| Crystal | Eg (eV) |
|---|---|
| CaSnN2 | 2.3 |
| Nb6Sn5 | 0 |
| HgSn | 0 |
| ScPd2Sn | 0 |
| SrCdSnS4 | 2.05 |
| ErPd2Sn | 0 |
| Tl2SnSe3 | 1.3 |
| SrNiSn3 | 0 |
| SrSn4 | 0 |
| CsGaSnS4 | 3.02 |